silver sulphite (Ag₂SO₃)
Bandgap: 3.31 eV

gadolinium orthoniobate
Bandgap: 4.93 eV

Sr2Ni0.4Zn0.6TeO6
Bandgap: 3.86 eV

H₄Pb₃C₄Br₄O₄
Bandgap: 3.71 eV